For Fe3Si5Y2, the band gap is zero.

Sr2YTaO6 is a wide-gap material. Its band gap is 4.7 eV.

What is the band gap of Ge5Ir3Y2? It has none, as it is a metal.

For YPdBi, the band gap is 0.1 eV.

YPd2Pb has a band gap of 0 eV. It is a metal.

Bi1.5Sb0.5YO4Cl's band gap is 2.1 eV.